CsZnErSe3 is characterized by a bandgap of 2.63 eV. CsZr0.5W1.5O6 is a wide-gap material with a bandgap of about 3.5 eV. Cesium telluride is characterized by a bandgap of approximately 3.3 eV. Take the bandgap of cesium sodium bismuth chloride (Cs2NaBiCl6) to be around 3.42 eV. What is the bandgap of Cs2TiAg2S4? It is 2.44 eV. Consider Cs2HgSe2, which has a bandgap of around 2.9 eV. The accepted value for the bandgap of Cs2MnP2Se6 is 2.19 eV. The bandgap in Cs2SnCl5.77Br0.23 amounts to 4.63 eV. Caesium oxide is known to have a bandgap of 2.0 eV. Cs2Cr3As3 is a metallic conductor, and has no bandgap.